Bandgap
- CdSnSCl₂: 2.87 eV
- Cd₄HgTe₅: 1.05 eV
- CdLa₂O₂Se₂: 3.3 eV
- K₂Cd₂Te₃: 1.93 eV
- copper cadmium tin selenide: 0.94 eV
- Cd0.89Mn0.11Te: 1.75 eV
- Cd₂P₃Cl: 1.87 eV
- Sr₂CdGe₂OS₆: 3.13 eV
- CsCdCeSe₃: 2.4 eV
- ZnCd₃O₄: 2.8 eV